For Cd0.95Be0.05Te, Eg = 1.64 eV.

CsCdSmSe3 is a semiconductor whose band gap is approximately 2.47 eV.

K2Cd3Te4 is characterized by a band gap of approximately 2.26 eV.

For CdAg, the band gap is zero.